The bandgap is 2.6 eV for Rb2AgPS4 and 2.4 eV for Sr3Sc2Ag2Se2O5.